Measured properties

Q: What bulk modulus has been measured for AgI (P63mc, 295 K)?
A: 24 GPa.